Another example is HfNCl, with a band gap of approximately 3.5 eV.

The accepted value for the band gap of HfGeTe4 is around 0.6 eV.